Reported measurements

By experiment, one obtains for ZrSiO4 (I41/amd, powder, 298 K) a linear thermal expansion coefficient of 3.4 10⁻⁶/K.

Measurements on LaRhC2 (P41, powder, along c, 295 K) yield a linear thermal expansion coefficient of 5.2 10⁻⁶/K.

Measurements on Fe2.92Ge1.02Te2 (P63/mmc, in the basal plane, 295 K) yield a linear thermal expansion coefficient of 14 10⁻⁶/K.

Measurements on SiO2 (P3121, along c, 293 K) yield a linear thermal expansion coefficient of 7.4 10⁻⁶/K.

Measurements on Lu2O3 (Ia-3, 273 to 1573 K) yield a linear thermal expansion coefficient of 8.2 10⁻⁶/K.

By experiment, one obtains for Bi(BO2)3 (C2, along b, 298.15 to 572.65 K) a linear thermal expansion coefficient of 50 10⁻⁶/K.

By experiment, one obtains for SrY2O4 (Pnma, powder, along a, 300 to 1273 K) a linear thermal expansion coefficient of 13 10⁻⁶/K.

By experiment, one obtains for Nb2O5 (P2/m, powder, along a, 295 to 1273 K) a linear thermal expansion coefficient of 5.2 10⁻⁶/K.

By experiment, one obtains for Fe2N0.91 (P6322, powder, hexagonal epsilon, in the basal plane, 295 to 573 K) a linear thermal expansion coefficient of 26 10⁻⁶/K.

Measurements on ThSiO4 (I41/amd, along c, 298 to 773 K) yield a linear thermal expansion coefficient of 5.3 10⁻⁶/K.

By experiment, one obtains for LuVO4 (I41/amd, powder, along c, 298 to 1273 K) a linear thermal expansion coefficient of 12 10⁻⁶/K.